Some typical values of the band gap are 6.42 eV for CH₆BF₄N₃, 15.0 eV for H₂, 0.63 eV for SrAlSiH and 7.4 eV for H₂O.